{"formula": "Si3N4 (P63/m, ceramic, beta, 300 K)", "source": "lab-measured", "highest zone-centre phonon [cm⁻¹]": 1045}